Values from experiment

Rb (Im-3m, 303 K): Electrical resistivity of solid bcc Rb at 303 K under a hydrostatic pressure of 0.098 GPa, down from 13.28e-8 Ohm m at zero pressure by measurement -> value 10.74 1e-8 Ohm m
Rb (Im-3m, 303 K): Electrical resistivity of solid bcc Rb at 303 K under a hydrostatic pressure of 0.980 GPa, down from 13.28e-8 Ohm m at zero pressure by measurement -> value 4.43 1e-8 Ohm m